Another example is Rb₂Cd(SeO₃)₂, with a band gap of 4.75 eV.

Samarium orthotantalate (SmTaO₄) exhibits a band gap of approximately 3.68 eV.

Mg₃Al₂Si₃O₁₂ is an insulator. Its band gap is around 8.7 eV.

What is the band gap of Cu₆Si₆O₁₈? It is 3.52 eV.

Sr₄Sc₂O₆Ni₂P₂ is a metal, with no band gap.

InOOH is a wide-gap material whose band gap is around 3.7 eV.